{"formula": "Ba2YbPaO6 (Fm-3m, powder)", "source": "experimental", "unit cell": "a = 8.68 Å"}
{"formula": "Cu3Nb2O8 (P-1, powder, triclinic, 300 K)", "source": "experimental", "unit cell": "a = 5.19 Å, b = 5.49 Å, c = 6.02 Å"}
{"formula": "C10SF7 (C2/m, 100 K)", "source": "experimental", "unit cell": "11.9 Å³ per atom"}
{"formula": "MoBr3 (Pmmn)", "source": "experimental", "unit cell": "a = 6.08 Å, b = 11.44 Å, c = 6.61 Å"}